Measurements on MnO2 (C2/m) yield a unit cell of 9.73 Å³ per atom. By experiment, one obtains for CaFeSi2O6 (C2/c) a unit cell of 11.27 Å³ per atom. By experiment, one obtains for SiSe2 (Ibam) a unit cell of c = 5.851 Å. Measurements on Ba0.825K0.175Fe2As2 (Fmmm, 1.7 K) yield a unit cell of a = 5.584 Å, b = 5.549 Å, c = 13.056 Å. By experiment, one obtains for C5H5O (P-1, 293 K) a unit cell of 9.74 Å³ per atom. Measurements on BaSn3Au (I4mm, 293 K) yield a unit cell of a = 4.997 Å, c = 11.111 Å, 27.75 Å³ per atom. By experiment, one obtains for Gd5Rh2In4 (Pbam, powder, 295 K) a unit cell of a = 18.175 Å, b = 8.006 Å, c = 3.663 Å. By experiment, one obtains for YAlO3 (Pnma, powder) a unit cell of b = 7.375 Å. By experiment, one obtains for B5H4CF2 (Pbcn, 153 K) a unit cell of a = 6.808 Å, b = 11.777 Å, c = 11.856 Å, 9.90 Å³ per atom. Measurements on Mo6PbCl14 (Pn-3) yield a unit cell of a = 12.921 Å, 25.68 Å³ per atom. Measurements on Gd3.053Ga4.947O12 (Ia-3d) yield a unit cell of a = 12.387 Å. Measurements on P (Cmce, orthorhombic black phosphorus) yield a unit cell of a = 3.313 Å, b = 4.374 Å, c = 10.47 Å. By experiment, one obtains for LaRuSi3 (I4mm, 300 K) a unit cell of a = 4.264 Å. Measurements on Ge4Bi2Te7 (R3m, powder) yield a unit cell of c = 73.271 Å. By experiment, one obtains for Ba3LaCoReWO12 (R-3m, 295 K) a unit cell of a = 5.704 Å, c = 27.676 Å. Measurements on Cu2CoSnS4 (I-42m, powder, stannite) yield a unit cell of a = 5.4 Å, c = 10.796 Å. Measurements on Eu3Cu8Sn4 (P63mc, 293 K) yield a unit cell of c = 7.801 Å. By experiment, one obtains for CuInO2 (R-3m, 3-layer polytype, powder) a unit cell of a = 3.29 Å, c = 17.39 Å. Measurements on C7H7ClN2 (P-1, 298 K) yield a unit cell of 10.85 Å³ per atom. By experiment, one obtains for Pb3V2O8 (C2) a unit cell of b = 6.191 Å. By experiment, one obtains for CaV3O7 (Pnma, 162 K) a unit cell of a = 10.418 Å, b = 10.368 Å, c = 5.289 Å, 12.98 Å³ per atom. Measurements on UAl3Ni2 (P6/mmm) yield a unit cell of a = 5.207 Å, c = 4.017 Å. Measurements on K4SrU3O12 (Im-3m) yield a unit cell of a = 8.659 Å, 16.23 Å³ per atom. Measurements on Co3Sn1.2In0.8S2 (R-3m, 298 K) yield a unit cell of a = 5.325 Å, c = 13.417 Å. Measurements on USi2Rh2 (I4/mmm) yield a unit cell of a = 4.01 Å, c = 10 Å, 16.08 Å³ per atom. By experiment, one obtains for Fe2.23Ti0.77O4 (Fd-3m) a unit cell of a = 8.503 Å. Measurements on LiCoO2 (R-3m) yield a unit cell of a = 2.818 Å, c = 14.066 Å, 8.06 Å³ per atom. Measurements on La2Ti3CoO10 (I4/mmm) yield a unit cell of a = 3.813 Å, c = 27.568 Å. Measurements on Mg2BiPO6 (Pnma) yield a unit cell of a = 11.895 Å, b = 5.274 Å, c = 7.809 Å, 12.25 Å³ per atom. By experiment, one obtains for Pt(SCl4)2 (P21/c) a unit cell of a = 6.271 Å, b = 7.177 Å, c = 12.368 Å. Measurements on Nb3Pt0.02Rh0.98 (Pm-3n) yield a unit cell of a = 5.132 Å. By experiment, one obtains for Zr5Si3 (P63/mcm) a unit cell of a = 7.886 Å, c = 5.558 Å, 18.71 Å³ per atom.